Some typical values of the bandgap are 1.93 eV for SrBi2O6, 0 eV for SrCu2Sb2, 0 eV for SrPt2 and 3.76 eV for Sr2Ni0.8Zn0.2TeO6.